C₂ReW is a metallic conductor, and has no band gap. How wide is the band gap in Rb₇Sb₃Cl₁₆? It's 3.27 eV. With a band gap of 3.0 eV, Rb₄GeP₄S₁₂ is a semiconductor. Another example is rubidium hexaiodoplatinate(IV), with a band gap of around 1.33 eV. The valence and conduction bands of rubidium hydride (RbH) are separated by 4.91 eV. The band gap of RbZn₂BO₃Cl₂ is around 6.26 eV. Rb₂CdP₂Se₆ is a semiconductor with a band gap of about 2.58 eV. For Rb1.54Cu0.77Ti7.23O16, the band gap is 2.35 eV. RbBiS₂ has a band gap of about 1.36 eV. Rubidium iodide (RbI)'s band gap is 6.1 eV.